For CsSnCl0.3Br2.7, the band gap is approximately 1.87 eV. Another example is lead dichloride (PbCl₂), with a band gap of about 4.88 eV.